Laboratory data

Zr4Co2O (Fd-3m, powder) by measurement -> unit cell a = 12.18 Å
NaF (Fm-3m, 298 K) by measurement -> unit cell a = 4.62 Å
Ba0.6Sr0.37Eu0.03Al2O4 (P63) by measurement -> unit cell c = 8.652 Å
MnPH2O5 (C2/c) by measurement -> unit cell 9.76 Å³ per atom